Bandgap
- Sb2PbO6: 3.54 eV
- Cs2Sb2Sn3S10: 2.34 eV
- Cd(SbO3)2: 3.48 eV
- SrOs4Sb12: 0 eV
- La3Sb4Au3: 0.15 eV
- NaSbTe2: 0.47 eV